Cu2O (Pn-3m, cuprite) | experimental | electron mass 0.98 m_e
AlAs (F-43m, longitudinal) | experimental | electron mass 1.1 m_e
Bi2Te3 (R-3m, rhombohedral tetradymite, in the basal plane, 300 K) | experimental | electron mass 0.25 m_e
ZnSe (F-43m) | experimental | electron mass 0.13 m_e